Laboratory data

Ba4Si23 (Pm-3n, from 1.5 to 5 K, from the normal-state specific heat, on a polycrystal) was studied experimentally, and its Sommerfeld coefficient equals 62 mJ/(mol K²).
CoTe2 (Pnnm, below 7 K, from the heat capacity, on a single crystal) was studied experimentally, and its Sommerfeld coefficient equals 12 mJ/(mol K²).